The band gap is 1.26 eV in La2PbSe4, against 0.31 eV in PbTe. KPb2Cl5 has a 4.79 eV band gap. The valence and conduction bands of Pb5Ge3O11 are separated by 3.2 eV. E_g(PbSnS2) = 1.05 eV. Li2PbGeS4 is a semiconductor whose band gap is 2.41 eV. The band gap of PbSnS3 is 1.05 eV. PbVO3Cl possesses a band gap of about 2.25 eV. The accepted value for the band gap of PbSnF4 is 3.5 eV. Another example is Pb3MgNb2O9, with a band gap of around 3.41 eV.